Some typical values of the bandgap are 0 eV for PrV2Al20 and 1.8 eV for CeVO4.